[measured] SrCu2SiS4 (P3121, powder, diffuse reflectance, 295 K): band gap = 3.0 eV
[measured] AgBiI4 (R-3m, powder, rudorffite, hexagonal setting, UV-vis diffuse reflectance): band gap = 1.7 eV
[measured] UO3 (P21, experimental value quoted from Idriss (2010)): band gap = 2.2 eV
[measured] InSe (R3m, nanostructure, 3 layers, Photoluminescence, 300 K): band gap = 1.7 eV